Band gap
- Ba2AsSbSe5: 1.43 eV
- Nb3Se5Cl7: 1.49 eV
- Zn0.11Cd0.89Se: 1.82 eV
- Cs2CdSn3Se8: 2.16 eV
- KTbSe4: 1.65 eV
- SnSe0.8Te0.2: 0.6 eV